Tl2HgGeSe4
Band gap: 1.28 eV

AgHgPS4
Band gap: 2.63 eV

CsHgBr3
Band gap: 3.0 eV

Hg3In2Te6
Band gap: 0.72 eV

HgCl2
Band gap: 4.4 eV

YHg3
Band gap: 0 eV

Cs2Hg6S7
Band gap: 1.63 eV

HgO
Band gap: 2.2 eV

Hg7InS6Cl5
Band gap: 2.54 eV

Hg3Se2Br2
Band gap: 2.22 eV